Some typical values of the band gap are 4.43 eV for BaGeOS2 and 1.87 eV for SnS1.7Se0.3.